## Fe (Im-3m, 4.2 K): Magnetostriction constant lambda111 of bcc Fe at 4.2 K (fractional length change along [111] when magnetized along [111]). It sets the magnetic anisotropy induced by a uniaxial stress s along [111], tensile positive: E(M along [111]) - E(M perpendicular) = -(3/2) lambda111 s. Negative means that tension along [111] makes [111] a harder magnetic axis
Experimental results
value: -30 1e-6